[measured] Ca(FeAs)2 (I4/mmm): Approximate initial rate at which Co substitution for Fe lowers the coupled tetragonal-to-orthorhombic and antiferromagnetic transition temperature of CaFe2As2 (166 K undoped); positive means lowering: value = 10 K per at.% Co
[measured] Fe3Ge (P63/mmc, polycrystal): Approximate change in the spin-reorientation temperature (easy-plane ferromagnet below, easy c axis above) of hexagonal (Fe1-xCox)3.3Ge per 1% of the Fe replaced by Co, for x up to about 0.05 (negative means it falls; 383 K without Co): value = -50 K per at.% Co